With a band gap of around 1.41 eV, HgBi2S4 is a semiconductor. For BaBiSe3, $E_g$ = 0.9 eV. Take the band gap of Bi2Se3 to be about 0.27 eV. What is the band gap of Bi3Ni? It has none, as it is a metal. Bi2Sn2O7 is a semiconductor with a band gap of 2.75 eV. Another example is Bi12GeO20, with a band gap of around 3.25 eV. How wide is the band gap in CuBiS2? It's 1.65 eV. Another example is Bi3TiNbO9, with a band gap of about 3.1 eV. Cs3Bi ($E_g$ = 0.5 eV) is a semiconductor. How wide is the band gap in Bi2O2(BO2(OH))? It's approximately 2.85 eV.